BaZr0.8Sn0.2O3 (E_g = 4.5 eV) is a wide-gap material. The band gap in Ba3GeO amounts to 0.58 eV.